Experiment gives AgGa0.52In0.48Se2 (I-42d, film, optical transmission and reflection) a band gap of 1.56 eV.